Reported measurements

As measured, Al (Fm-3m, from the melting curve's slope, on 99.999% pure metal) is found to have a volume change on melting of 6.48 %.